What is the band gap of BaRh2P2? It has none, as it is a metal. Consider Na6Pb3(PS4)4, which has a band gap of 2.7 eV. What is the band gap of MoNiP? It has none, as it is a metal. CrAg(PS3)2's band gap is around 1.32 eV. The band gap of GaAs0.6P0.4 is 1.91 eV. PrFe4P12 has no band gap: it is a metal. Ti2Te2P is a metallic conductor, and has no band gap. Pd3P has no band gap: it is a metal. For MoP, the band gap is zero. YbNi4P2 is metallic, so its band gap is 0 eV.